Laboratory data

Cu3SbS4 (I-42m, polycrystal): Lattice constant a with In on the Sb site, Cu3Sb1-yInyS4 with y = 0.02 to 0.08: lowest value of the range 0.5377-0.5380 nm over those samples, slightly down from 0.5384 nm in undoped Cu3SbS4 by measurement -> value 0.5377 nm
ScAlO3 (Pnma, powder): Wavelength of the Er3+ dopant's internal 4f emission from its 4S3/2 level to its 4I15/2 ground level, with 2% of Sc replaced by Er, under 382 nm excitation (not a band-edge transition) by measurement -> value 546 nm
Lu2O3 (Ia-3, powder): Peak wavelength of the luminescence band assigned to F+ centres (oxygen vacancies holding one electron) in Eu-doped Lu2O3 nanopowder; lifetime about 1.4 ns by measurement -> value 400 nm
ZnSe (F-43m, film): Wavelength of the sub-gap infrared absorption peak (approximate) assigned to V2+ ions on Zn sites in V-doped ZnSe; an impurity absorption, not the host's band gap by measurement -> value 2200 nm
KBe2BO3F2 (R-3c): Ultraviolet transmission cutoff wavelength of the R32 polymorph of KBe2BO3F2, equivalent to an optical gap of 8.4 eV (the R32 phase's own value, not a change from R-3c) by measurement -> value 147 nm
ZrCu (Pm-3m): Lattice constant a of the monoclinic P21/m (B19') martensite (4-atom cell, unique axis b) formed by quenching CsCl-type CuZr by measurement -> value 0.3309 nm
Ce2BiO2 (I4/mmm, film): Out-of-plane lattice constant c of a Ce2BiO2 film compressed biaxially by about 1.2% in the (001) plane (a = 0.399 nm); unstrained bulk has a = 0.40369 nm and c = 1.3746 nm by measurement -> value 1.4 nm
W2C (P-31m): Measured lattice constant a of W2C reported as the P-3m1 (anti-CdI2 type) form, a carbon ordering that neutron diffraction has not confirmed; the P-31m form's a, 0.519 nm in the same table, is about sqrt(3) times as long by measurement -> value 0.2985 nm
NaMgF3 (Pnma): Peak wavelength of the optical absorption band assigned to the F centre (a fluorine vacancy holding one electron; the two fluorine sites not distinguished) in X-irradiated NaMgF3 by measurement -> value 295 nm
C (R-3m, powder, along c): Interlayer spacing d002 of graphite with 2.00 at.% substitutional boron (ideal pure graphite 0.3354 nm; the less well graphitised undoped control 0.33647 nm) by measurement -> value 0.33537 nm
CuI (F-43m, film): Peak wavelength of the broad red emission assigned to an electron falling from the I vacancy deep donor level to the valence band maximum; it grows on vacuum annealing and almost vanishes on iodine annealing by measurement -> value 715 nm
SrHfO3 (Pnma, powder): Wavelength of the lowest-energy sub-gap excitation (absorption) band of the 334 nm luminescence centre in Sr-deficient SrHfO3; the centre is thought to involve the Sr vacancy, but its nature is not established by measurement -> value 270 nm
Lu2SiO5 (P21/c, nanostructure): Wavelength of the maximum of the lowest-energy excitation band of the Ce3+ luminescence (4f to 5d absorption of the dopant, below the host band gap) in P21/c Lu2SiO5 with 1 at.% Ce by measurement -> value 370 nm